The forbidden gap of YBi is 0 eV, as it is metallic. Take the forbidden gap of GdFe2BiO6 to be about 1.8 eV. BiRh is a metallic conductor, and has no forbidden gap. CuBiS2's forbidden gap is approximately 1.65 eV. The forbidden gap of BiLa is 0 eV, as it is metallic. BaBiSe3 exhibits a forbidden gap of about 0.9 eV. For Cs3Bi2Br6.75Cl2.25, E_g = 2.67 eV. E_g(BiTeCl) = 0.7 eV. Hg3Bi2S2Cl8's forbidden gap is 3.26 eV. Bi12O15Cl6 has a 2.54 eV forbidden gap.